Experimental results

Task: give the experimental result for BN (P63/mmc, for the 1s line, counted from the valence band's top, by x-ray photoemission, for N).
Answer: core-level binding energy 396.1 eV

Q: What core-level binding energy has been measured for ScN (Fm-3m, for the 2p3/2 line, counted from the valence band's top, by x-ray photoemission, on a film, for Sc)?
A: 399.1 eV.

Q: What core-level binding energy has been measured for VSe2 (P-3m1, for the 3d5/2 line, counted from the Fermi level, at room temperature, by x-ray photoemission, on a single crystal, for Se)?
A: 53.3 eV.